Ga5V2 is a metal, with no band gap.

Fe1.4Ga0.6O3's band gap is 2.46 eV.

GaP0.2As0.8 has a 1.65 eV band gap.

The conduction band of In0.82Ga0.18As lies 0.54 eV above its valence band.

For Li2Ga2GeS6, E_g = 3.51 eV.

E_g(Ga2Se3 (sphalerite)) = 1.98 eV.